For Bi2ClIO2, Eg = 1.86 eV. The conduction band of mercurous iodide lies 2.37 eV above its valence band. For ditellurium iodide, Eg = 0.69 eV. For cesium triiodide (CsI3), the band gap is 1.79 eV. Ba0.999Eu0.001ClI is an insulator with a band gap of around 6.26 eV. Consider Tl4PbI6, which has a band gap of around 2.35 eV.